PuBe13 is a metallic conductor, and has no bandgap. NpBe13 is a metal, with no bandgap. Nb3Be is a metal ($E_g$ = 0 eV). TaBe12 has no bandgap: it is a metal. ReBe22 is a metallic conductor, and has no bandgap. What is the bandgap of Be? It has none, as it is a metal.